CsCdGdSe3 is known to have a band gap of approximately 2.6 eV. Cs2CdGe3Se8's band gap is 2.49 eV. The accepted value for the band gap of CdGeP2 is 1.8 eV. For Eu(CdP)2, the band gap is around 1.23 eV.